Laboratory data

## LaScO3 (Pnma, powder): Apparent activation energy of oxygen diffusion in undoped LaScO3, which is thought to include a contribution from forming oxygen vacancies as well as from their migration (not a vacancy formation energy by itself)
Experimental results
value: 2.7 eV

## InSe (P-6m2): Depth of the deeper of two hole traps in Pb-doped InSe, above the valence band top (positive is into the gap); the authors think it is probably a defect or complex due to Pb precipitated between the layers, not Pb on the In site
Experimental results
value: 0.63 eV

## BN (P-6m2, film, 2 nm, 10 K): Photon energy at 10 K of the band-edge photoluminescence line (bound or self-trapped excitons, so below the band gap) of a 2 nm layered hexagonal B1-xGaxN film with about x = 0.04 of the B replaced by Ga
Experimental results
value: 5.55 eV

## ZnS (F-43m): Bowing parameter b of the direct band gap of ZnS(x)Se(1-x) alloys, defined by Eg(x) = linear average of the ZnS and ZnSe gaps - b x(1-x); positive b puts the gap below the linear average
Experimental results
value: 0.43 eV

## SiO2 (P42/mnm): Energy of the first intrinsic (exciton) absorption band (a band maximum, not the edge) of SiO2 in the alpha-quartz structure (P3221 or its mirror image), seen as the first minimum of the luminescence excitation spectrum. It is up from 9.8 eV in rutile-type stishovite
Experimental results
value: 10.5 eV

## Pt (Fm-3m): Formation energy of one Pt vacancy in platinum (positive: costs energy), effective value from fast quenches of a 4 mil wire, ±0.05 eV
Experimental results
value: 1.3 eV

## ScN (Fm-3m, film): Bowing parameter B of the direct gap of rock-salt Sc1-xAlxN, in Eg = x Eg(AlN) + (1-x) Eg(ScN) - B x(1-x), fitted for Al fraction x up to 0.62; positive means below the straight line. The gap widens with Al from 2.25 eV in ScN towards an extrapolated 4.70 eV for rock-salt AlN
Experimental results
value: 1.41 eV

## Li2MnO3 (C2/m, powder): Apparent activation energy for long-range Li+ transport in Li2MnO3, from ac impedance; the quoting paper assigns it to the rate-limiting hop of a single Li vacancy, so it is a migration barrier, not a vacancy formation energy
Experimental results
value: 0.46 eV

## CdTe (F-43m, film): Band-gap bowing parameter b of CdTe(1-x)S(x), S replacing Te, in Eg = (1-x)Eg(CdTe) + x Eg(CdS) - b x(1-x); one b for the whole CdTe-CdS range, not the dilute limit. Positive b puts the gap below the straight line, so a little S lowers CdTe's gap (measured by Compaan et al. 1996)
Experimental results
value: 1.7 eV

## WO3 (P21/c, film): Photon energy of the sub-gap photoluminescence peak (537 nm) measured in the most oxygen-deficient of a set of monoclinic WO3-x films. It is attributed, by comparison with calculation, to an electron in an oxygen-vacancy level recombining with a valence-band hole. The vacancy amount is not stated and the oxygen site is not resolved
Experimental results
value: 2.31 eV

## C4H4N8 (P21/c): Optical band gap (UV-vis absorption edge) of the 4,4'-azo-1,2,4-triazole isomer of C4H4N8 compressed to 5.2 GPa at room temperature; it widens with pressure from 3.46 eV at ambient pressure to this value, then narrows above 6.2 GPa
Experimental results
value: 3.63 eV

## Cr (Im-3m): Enthalpy of solution of interstitial H in bcc Cr, per H atom, relative to half an H2 gas molecule (positive means endothermic)
Experimental results
value: 0.6 eV

## Cu (Fm-3m, fcc): vacancy formation energy, literature experimental value
Experimental results
value: 1.28 eV

## In2Ag2GeSe6 (Cc): Thermal activation energy of p-type dark conductivity from 200 to 300 K, ascribed to holes freed from native acceptors above the valence band that are tentatively identified as silver vacancies (vacancy concentration not measured)
Experimental results
value: 0.48 eV

## Na (Im-3m, polycrystal, 295 K): Bulk plasmon energy of bcc Na at a pressure of 42.8 GPa, extrapolated to zero wavevector, up from 5.82 eV at 1.0 GPa (screened by the ion cores, so not the unscreened Drude value)
Experimental results
value: 8.3 eV

## TaC (Fm-3m): Activation energy for carbon diffusion through vacant carbon sites in cubic TaC0.77 (23% of carbon sites empty): a positive barrier of 3.6 +/- 0.2 eV over about 1700-2200 C, the same as at the stoichiometric end. It is a diffusion barrier, not a vacancy formation energy
Experimental results
value: 3.6 eV

## Al2GaN3 (P63mc, film): Effective thermal barrier for the metastable neutral Ge donor to capture an electron and return to the negative DX state in Al0.65Ga0.35N (positive = barrier height; fit with the prefactor free, giving 5e8)
Experimental results
value: 0.147 eV

## GaN (P63mc, film): Band-gap bowing parameter b of N-rich GaN1-xAsx, As replacing N up to x = 0.067 (uncertainty 0.9 eV); positive b means the gap lies b*x*(1-x) below the straight line from GaN to GaAs
Experimental results
value: 16.8 eV

## TiSi2 (Fddd, film): Apparent activation energy for forming C54 TiSi2 from the C49 phase with 8 at.% Nb in the starting Ti film, down continuously from 3.8 eV without Nb (a kinetic barrier, not a transition enthalpy)
Experimental results
value: 2.5 eV

## GaSe (P-6m2): Ionisation energy of the shallow acceptor level attributed to Cu atoms in Cu-doped p-type GaSe, measured upward from the valence band top
Experimental results
value: 0.04 eV

## Cs4PbCl6 (R-3c, polycrystal): Approximate total decrease of the optical absorption-edge gap (4.168 eV at ambient pressure, the onset of the excitonic band) under hydrostatic compression from ambient pressure to about 3.4 GPa, within the R-3c phase; a positive number means the gap narrows
Experimental results
value: 0.1 eV

## Ga2O3 (R-3c, rhombohedral corundum alpha phase, 300 K): direct gap bowing, polarization perpendicular to c, x from 0 to 1
Experimental results
value: 1.31 eV

## GaP (F-43m, 300 K): Band gap of In(1-x)Ga(x)P at 300 K at the crossover of the indirect and direct conduction band minima, where 26% of the Ga in GaP is replaced by In (x = 0.74)
Experimental results
value: 2.26 eV

## C (P63/mmc, 12 K): Fundamental band gap of carbon in the cubic diamond structure (Fd-3m) instead of graphite, at 12 K; the gap of diamond itself, not a difference
Experimental results
value: 5.505 eV